Laboratory data

- PtCoO2 (R-3m, delafossite, 22 K): in-plane residual resistivity increase per percent of Pt Frenkel pairs: value (measured) 9.1 1e3 nOhm cm/%